Table 2. Bandgap of some solids
Material	$E_g$ (eV)
EuErCuS₃	1.93
ErV₂BiO₈	2.63
Er₃GaS₆	3.08
Er₂S₃	2.58